BaHgSnSe₄ has a 1.98 eV band gap. CuSSe is metallic, so its band gap is 0 eV. Consider K₄GeSe₄, which has a band gap of around 2.46 eV. HfS0.4Se1.6 is characterized by a band gap of 1.35 eV.